Hf3N4 possesses a bandgap of 1.8 eV. Ba2Hf0.96Zr1.04S6 is known to have a bandgap of 1.92 eV.